Values from experiment

[lab-measured] NdGaO3 (Pnma, 77 K): elastic constant C66 = 122.2 GPa
[lab-measured] CdS (P63mc): elastic constant C66 = 16.3 GPa
[lab-measured] U (Cmcm, 300 K): elastic constant C66 = 74 GPa
[lab-measured] GaAsO4 (P3121, by Brillouin spectroscopy, on a single crystal): elastic constant C66 = 19.1 GPa
[lab-measured] InPS4 (I-4): elastic constant C66 = 13.92 GPa
[lab-measured] Mg (P63/mmc): elastic constant C66 = 16.8 GPa
[lab-measured] TiB2 (P6/mmm, 300 K): elastic constant C66 = 299 GPa
[lab-measured] PbTiO3 (P4mm): elastic constant C66 = 104 GPa